Another example is Ag5IO6, with a band gap of 1.4 eV. AgBiO3 (Eg = 0.87 eV) is a semiconductor. V4O7 is a narrow-gap material whose band gap is 0.15 eV. Take the band gap of La(OH)SO4 to be around 5.18 eV. The band gap of GdBi2ClO4 is approximately 2.34 eV. LuMnO3 is a semiconductor whose band gap is 1.1 eV.